[lab-measured] DyNiGe (Pnma, powder, 12 K): unit cell = a = 6.834 Å, b = 4.197 Å, c = 7.228 Å
[lab-measured] Sr(MnGe)2 (I4/mmm, powder, 295 K): unit cell = a = 4.305 Å, c = 10.929 Å
[lab-measured] Sc(FeGe)6 (P6/mmm, powder, 2 K): unit cell = a = 5.043 Å, c = 8.043 Å
[lab-measured] K2SrCuN6O12 (Fmmm): unit cell = a = 10.43 Å, b = 10.462 Å, c = 10.937 Å, 13.56 Å³ per atom
[lab-measured] SnH12C2I4N6 (P-1, 100 K): unit cell = 15.43 Å³ per atom
[lab-measured] CsCdAuS2 (Cmme): unit cell = a = 6.583 Å, b = 14.055 Å, c = 6.037 Å, 27.93 Å³ per atom
[lab-measured] CaPt2 (Fd-3m, powder): unit cell = a = 7.629 Å
[lab-measured] Ni6Mo6C (Fd-3m, powder, 295 K): unit cell = a = 10.894 Å
[lab-measured] NaTiSi2O6 (C2/c, 200 K): unit cell = 10.93 Å³ per atom
[lab-measured] Dy2Si2O7 (P-1, 293 K): unit cell = 12.03 Å³ per atom
[lab-measured] Ni2Si (Pnma, powder, orthorhombic Co2Si-type, Pbnm setting, 300 K): unit cell = a = 7.061 Å, b = 4.992 Å, c = 3.741 Å
[lab-measured] Sr0.6Na0.2La0.2TiO3 (I4/mcm): unit cell = a = 5.507 Å, c = 7.802 Å